Table 3. Bandgap of some solids
Material	E_g (eV)
C8H6Cl2N2	3.8
CsHgNCl2O3	3.1
Cs2SnCl2.35Br3.65	3.4
LiCl	9.4